Bandgap
- La5Cu6O4S7: 2.0 eV
- LaOCuS: 3.1 eV
- LaGaO3: 4.4 eV
- La2TeO6: 4.3 eV
- La3Sn5: 0 eV
- LaNi9Si4: 0 eV
- LaFeSiH: 0 eV
- LaI2: 0 eV
- LaNbO4: 4.35 eV
- LaSO: 2.56 eV